Consider CsBi4Te6, which has a band gap of about 0.1 eV.

BiLi is metallic, so its band gap is 0 eV.

CuBi(PSe3)2 is known to have a band gap of 1.2 eV.

Take the band gap of SrBi2O6 to be 1.93 eV.

How wide is the band gap in NaBiO3? It's 2.6 eV.

CoBi is a metallic conductor, and has no band gap.